Measured properties

composition	value (experimental) [at.% P]
Ni2P (P-62m, polycrystal): Greatest P content (greatest Ni deficiency) that Ni2P holds at 810 °C in equilibrium with Ni5P4, against 33.3 at.% P when stoichiometric; the measurement does not tell Ni vacancies from P antisites	33.9